- CsVI3 (P63/mmc, for V): ordered moment (lab-measured) 1.64 μB
- NaMnF4 (P21/c, powder, for Mn, 4 K): ordered moment (lab-measured) 3.52 μB